It takes about 3.39 eV to lift an electron across the bandgap of SrMnGe2O6.

The bandgap of Li2MnSn3S8 (1.28 eV) is narrower than that of MnGa2S4 (3.47 eV).

BaMnSnS4 is a semiconductor whose bandgap is around 1.9 eV.

Ba2MnO2Ag1.86Se2 is a semiconductor whose bandgap is about 1.18 eV.

For MnNb3S6, the bandgap is zero.